Reported measurements

[experimental] C2H6N4O2 (P21/c, 296 K): unit cell = a = 3.622 Å, b = 6.832 Å, c = 9.129 Å
[experimental] LiVNiO4 (Fd-3m): unit cell = a = 8.223 Å
[experimental] LiCrTe2 (P-3m1, powder, 4 K): unit cell = a = 3.967 Å, c = 6.553 Å
[experimental] As2.04Se2.25S0.71 (P21/c): unit cell = b = 9.804 Å
[experimental] KV2H5C3N2O2F6 (P2221, 93 K): unit cell = a = 3.857 Å, b = 6.479 Å, c = 20.051 Å, 11.93 Å³ per atom
[experimental] Sn5B2Rh6 (P-62m): unit cell = a = 6.548 Å, c = 5.573 Å, 15.92 Å³ per atom
[experimental] CoH10C6S2N6Cl2 (P21/c, 296 K): unit cell = 12.24 Å³ per atom
[experimental] KLi6BiO6 (R-3m): unit cell = a = 8.416 Å, c = 7.294 Å
[experimental] Fe1.906P0.0566O3 (R-3c): unit cell = a = 5.031 Å, c = 13.767 Å
[experimental] Tm2Te4O11 (C2/c): unit cell = 14.14 Å³ per atom
[experimental] La3TiBi5 (P63/mcm, powder, 293 K): unit cell = a = 9.699 Å, c = 6.464 Å
[experimental] BaCu13 (Fm-3c, powder, cubic NaZn13 type): unit cell = a = 11.73 Å
[experimental] HoAgGe (P-62m, powder, hexagonal twisted kagome (ZrNiAl-type), 300 K): unit cell = a = 7.076 Å, c = 4.179 Å
[experimental] LiNb0.05Ta0.95O3 (R3c): unit cell = a = 5.152 Å, c = 13.78 Å
[experimental] Nd2Mn3Cu9P7 (P-6, 173 K): unit cell = a = 9.642 Å, c = 3.84 Å, 14.72 Å³ per atom
[experimental] LaAlGe (I41md, tetragonal, ordered alpha-ThSi2 derivative, 300 K): unit cell = a = 4.339 Å, c = 14.821 Å
[experimental] Pt2.016Ir0.012Fe0.983Ni0.962Cu0.027 (P4/mmm): unit cell = c = 3.635 Å
[experimental] YCoNi (Fd-3m): unit cell = a = 7.183 Å
[experimental] Ag2CO3 (P21/m, powder, 295 K): unit cell = a = 4.852 Å, b = 9.549 Å, c = 3.254 Å
[experimental] (NH4)3TaO8 (I-42m, powder): unit cell = a = 7.04 Å
[experimental] LaBr3 (P63/m): unit cell = a = 7.971 Å, c = 4.522 Å
[experimental] RbMnC3N3 (P21/c, 293 K): unit cell = 17.48 Å³ per atom
[experimental] LiInS2 (Pna21, orthorhombic wurtzite-type (beta-NaFeO2 type), Pna21 setting): unit cell = a = 6.874 Å, b = 8.033 Å, c = 6.462 Å
[experimental] YbSi2 (I41/amd): unit cell = a = 3.987 Å, c = 13.541 Å